Laboratory data

| composition | band gap [eV], measured |
|---|---|
| GaSe (P63/mmc, powder, diffuse reflectance) | 1.92 |
| FeSi2 (Cmce, beta (orthorhombic), optical transmission, 4 K) | 0.81 |